The energy gap is 0 eV for CeIr₅, 0 eV for CeNi₅, 0 eV for Ce₂Ni₃Si₅, 1.59 eV for KCeSe₄, 2.08 eV for cerium fluorosulfide (CeSF) and 2.07 eV for cesium sodium iron chloride.